Co(SiP)3 is a semiconductor whose band gap is around 1.46 eV. Co2Nb has no band gap: it is a metal. The band gap of CoGeTe is 0.6 eV. CoLa3 is a metallic conductor, and has no band gap.